C5H5N2 (P-1, 203 K) | experimental | unit cell 9.26 Å³ per atom
CePtMg (P-62m) | experimental | unit cell a = 7.55 Å, c = 4.138 Å
Ca2Al9Ir3 (Cmcm, 293 K) | experimental | unit cell a = 12.955 Å, b = 7.583 Å, c = 9.617 Å, 16.87 Å³ per atom
C8H8BiCl3N4 (P-1, 100 K) | experimental | unit cell 13.29 Å³ per atom
LiBC4O8 (Pnma, 295 K) | experimental | unit cell a = 6.364 Å, b = 7.6 Å, c = 13.171 Å, 11.37 Å³ per atom
Zn0.45Fe2.55O4 (Fd-3m) | experimental | unit cell a = 8.412 Å
LiMn1.5Co0.5O4 (Fd-3m) | experimental | unit cell a = 8.138 Å
ZnC6O3N4H4 (P21/c, 293 K) | experimental | unit cell 10.70 Å³ per atom
K2SnAu2S4 (P-1) | experimental | unit cell 26.85 Å³ per atom
Sr2TmRuO6 (P21/c, powder) | experimental | unit cell b = 5.754 Å
LaTeAs (Pnma, 153 K) | experimental | unit cell a = 7.835 Å, b = 4.172 Å, c = 10.299 Å, 28.05 Å³ per atom
Mn0.7Mg0.3TiO3 (R-3) | experimental | unit cell a = 5.115 Å, c = 14.161 Å
V6Si5 (Ibam) | experimental | unit cell a = 7.501 Å, b = 15.966 Å, c = 4.858 Å, 13.22 Å³ per atom
SrMgNiH4 (P213, powder, cubic) | experimental | unit cell a = 6.895 Å
SnPS3 (P21/c) | experimental | unit cell 22.66 Å³ per atom
Zr0.854Ti0.146O2 (P21/c, doped, monoclinic baddeleyite) | experimental | unit cell b = 5.154 Å, c = 5.322 Å
C10H6Cl2CuI4N2 (P-1, 293 K) | experimental | unit cell a = 6.679 Å, b = 8.508 Å, c = 8.869 Å
CuH6C4PO4 (P21/c, 90 K) | experimental | unit cell 9.40 Å³ per atom
H2CCl2 (Pbcn, 293 K) | experimental | unit cell a = 3.924 Å, b = 7.793 Å, c = 9.335 Å, 14.27 Å³ per atom
Al2SiO5 (P-1) | experimental | unit cell 9.19 Å³ per atom
PtSn1.2Sb1.8 (Im-3) | experimental | unit cell a = 9.39 Å
Cs2Re3Se4I3 (P21/c) | experimental | unit cell 34.08 Å³ per atom
Be3Fe4Si3TeO12 (P-43n) | experimental | unit cell a = 8.368 Å, 12.74 Å³ per atom
EuC10 (Im-3) | experimental | unit cell a = 10.929 Å, 9.89 Å³ per atom